It takes 7.5 eV to lift an electron across the band gap of dilithium carbonate. KHgC₄ has no band gap: it is a metal.